Some typical values of the forbidden gap are 1.97 eV for Nb0.78Ta0.22CuO3 and 1.8 eV for Hg₂Ta₂O₇.